Values from experiment

[measured] Lu0.5Nd0.5VO4 (I41/amd, diffuse reflectance): band gap = 3.65 eV
[measured] Mg1.7Na0.01Zn1.25Sb2 (P-3m1, FTIR optical absorption edge, 295 K): band gap = 0.16 eV
[measured] AlN (P63mc, at 10 K, by cathodoluminescence, on a homoepitaxial film): band gap = 6.09 eV
[measured] MgSnN2 (P63mc, reflection electron energy loss spectroscopy): band gap = 2.24 eV
[measured] MnS2 (Pa-3, approximate value quoted from Zhou et al. (2024)): band gap = 2.0 eV
[measured] AgCrSe2 (R3m, ordered layered phase, optical conductivity from reflectivity): band gap = 0.5 eV
[measured] CuInS2 (I-42d, chalcopyrite, 300 K): band gap = 1.53 eV
[measured] Y2Ir2O7 (Fd-3m, optical conductivity at low temperature): band gap = 0.4 eV
[measured] GeS (Pnma, orthorhombic layered alpha-GeS, optical absorption, 0 K): band gap = 1.69 eV
[measured] GaN (P63mc, wurtzite, 2 K): band gap = 3.51 eV
[measured] MgTi(NiSb)2 (F-43m, thermal activation of electrical conductivity): band gap = 0.22 eV
[measured] ZnO (P63mc, film, wurtzite, UV-visible transmittance and reflectance, 300 K): band gap = 3.26 eV
[measured] WS2 (P63/mmc, monolayer, 2H monolayer, UV-vis absorption): band gap = 2.26 eV
[measured] La2CoIrO6 (P21/c, thermal activation of resistivity): band gap = 0.26 eV
[measured] Ge0.30Sn0.70S (Pnma, nanostructure, diffuse reflectance): band gap = 1.29 eV
[measured] Si (Fd-3m, film, 1.9 nm, (001) face, synchrotron UPS (valence edge) with X-ray absorption in fluorescence yield (conduction edge)): band gap = 1.29 eV
[measured] Cd0.959Ni0.041S (P63mc, film, optical absorption): band gap = 2.42 eV
[measured] Na2In2GeS6 (Cc, powder, UV-vis diffuse reflectance, 298 K): band gap = 3.17 eV
[measured] BAs (F-43m, cubic (zinc blende), UV-visible absorption, 300 K): band gap = 1.82 eV
[measured] InGaS3 (P65, hexagonal, imaging spectroscopic ellipsometry): band gap = 2.73 eV
[measured] Ba3In2O5Cu2S1.5Se0.5 (I4/mmm, diffuse reflectance): band gap = 1.65 eV
[measured] Ni0.88Fe0.12O (Fm-3m, film, optical transmission): band gap = 3.68 eV
[measured] Hf0.3Ti0.7Se2 (P-3m1, Fit to the temperature and pressure dependence of existing Hall effect data): band gap = 0.1 eV
[measured] CaTiO3 (Pnma, powder, diffuse reflectance): band gap = 3.3 eV